Cd₂P₃Cl is a semiconductor whose band gap is 1.87 eV.

CdFe₂O₄ is a semiconductor whose band gap is approximately 2.3 eV.

ZnCd₂Se₃ has a band gap of about 1.99 eV.

Cd₄GeS₆ has a band gap of about 2.52 eV.

KAgCdS₂ is a semiconductor. Its band gap is 1.92 eV.

Na₆CdS₄ has a band gap of 2.92 eV.